With a band gap of about 2.3 eV, K4Ce2Ta10O30 is a semiconductor. Sr2TaInO6 has a 3.84 eV band gap.